## Mg3V2O8 (Cmce, powder, 298 K): Mean increase in the volume of the conventional cell of Mg3V2O8 (four formula units, 576.6 A^3 undoped) for each 1% of V atoms replaced by Nb, from 0 to 4% Nb, at 298 K
Measured results
value: 0.45 A^3 per % of V replaced